The band gap in Cs2NaY0.997Ce0.003Br6 amounts to 6.16 eV. Take the band gap of cesium telluride to be about 3.3 eV.